CsIO2F2's energy gap is about 4.5 eV. Ag2BiO3 and Sn0.97Ni0.03O2 have energy gaps of 1.25 and 3.76 eV, respectively. Another example is NdCuO2, with an energy gap of 3.14 eV. With an energy gap of about 1.34 eV, Ho4O4Se3 is a semiconductor. Ti0.875V0.125O2 (E_g = 2.59 eV) is a semiconductor. Pb2Ge(SeO3)4 exhibits an energy gap of 4.1 eV. With an energy gap of 0.48 eV, V2PO5 is a narrow-gap material. CrOCl possesses an energy gap of 2.8 eV. For NaBiMoWO8, E_g = 3.24 eV.